| Compound | Band gap (eV) |
|---|---|
| Al0.66In1.34Se3 | 2.2 |
| YbAl2 | 0 |
| Sr3AlSb3 | 0.7 |
| CsAl0.33W1.67O6 | 3.5 |
| GdAl3(BO3)4 | 7.08 |
| Yb2AlSi2 | 0 |